As has a band gap of 0.3 eV. Ca5As2(NH)2 possesses a band gap of around 2.01 eV. LiZnAs is a semiconductor whose band gap is approximately 1.51 eV. Consider GaP0.5As0.5, which has a band gap of around 2.03 eV. With a band gap of 0.61 eV, InAs0.76P0.24 is a semiconductor. As2Se3 possesses a band gap of around 2.1 eV.